Some typical values of the band gap are 21.58 eV for neon, 0 eV for YbNi2, 0.27 eV for U3Ni3Sb4, 1.1 eV for bismuth nickel oxide (BiNiO3), 0 eV for LaNi2Cu3 and 0 eV for NbNi2Al.